ZrIr₂
Band gap: 0 eV

Ir₂Y
Band gap: 0 eV

La₃Ir₃O₁₁
Band gap: 0.06 eV

Ir₂Lu
Band gap: 0 eV

iridium diarsenide
Band gap: 1.0 eV

IrAsSb
Band gap: 0.4 eV